Mg0.27Zn0.73O
Energy gap: 3.92 eV

Zn0.11Cd0.89Se
Energy gap: 1.82 eV

Zn0.97Cd0.03Se
Energy gap: 2.66 eV

Zn0.92Cd0.08Se
Energy gap: 2.61 eV

K2Zn3Se4
Energy gap: 3.0 eV

Zn0.51Mn0.49Ga2Se4
Energy gap: 2.38 eV

Zn0.76Ga0.24N0.24O0.76
Energy gap: 2.83 eV

BaZn2As2
Energy gap: 0.23 eV

HfZn2
Energy gap: 0 eV

Cs2ZnGe3Se8
Energy gap: 2.31 eV